Al0.66In1.34Se3 (E_g = 2.2 eV) is a semiconductor. URhIn5 has no forbidden gap: it is a metal. Another example is cadmium thioindate, with a forbidden gap of approximately 2.28 eV. Consider In4SnSe4, which has a forbidden gap of around 1.6 eV. For CuGa0.95In0.05S2, E_g = 2.41 eV. With a forbidden gap of about 1.0 eV, diindium tritelluride is a semiconductor. The conduction band of CuIn5Se8 lies about 1.32 eV above its valence band. E_g(Cu0.8Ag0.2In5S8) = 1.34 eV. Another example is indium phosphide, with a forbidden gap of 1.35 eV. Indium(III) antimonide (E_g = 0.17 eV) is a narrow-gap material.